Band gap
- Cu2.07Zn1.06Ge0.86Si0.10Se4: 1.36 eV
- Ge₁₀Rh₄Y₅: 0 eV
- Bi₁₂GeO₂₀: 3.25 eV
- Ge₃₀P₁₆Te₈: 0.62 eV